| Compound | Eg (eV) |
|---|---|
| NbBe2 | 0 |
| IrNb | 0 |
| Nb3As | 0 |
| niobium arsenide | 0 |